What is the band gap of aluminium (Al)? It has none, as it is a metal. MnAl3 is a metal (E_g = 0 eV). Silver aluminium sulfide (AgAlS2) is known to have a band gap of 3.13 eV. For LiCAF (LiCaAlF6), E_g = 12.65 eV. Chromium aluminum carbide is a metal (E_g = 0 eV). Al4SiO8 (E_g = 7.7 eV) is an insulator.